Ni₅Zr is a metallic conductor, and has no gap. Zr₃N₄ (I-43d) possesses a gap of 1.6 eV. The gap of ZrIr₂ is 0 eV, as it is metallic. $E_g$(Fe0.17ZrSe2) = 0.43 eV. Zr₇₅Rh₂₅ is a metal ($E_g$ = 0 eV). ZrSe₃ is characterized by a gap of 1.1 eV. $E_g$(SnZr0.58Ti0.42Se3) = 0.78 eV. Zr₂SeC is a metal, with no gap. Consider Zr2.86N3.52O0.48, which has a gap of approximately 1.75 eV. Zr is metallic, so its gap is 0 eV.